OsB₂ is metallic, so its band gap is 0 eV.

B₂OsY is a metal, with no band gap.

BaOs₄P₁₂ is a metallic conductor, and has no band gap.

OsZr has a band gap of 0 eV. It is a metal.